What is the band gap of Lu0.5Dy0.5VO4? It is about 3.64 eV.

The band gap is 4.52 eV in Ba2DySbO6, against 3.72 eV in DyVO4.

Dy3GaS6 is a semiconductor whose band gap is about 2.8 eV.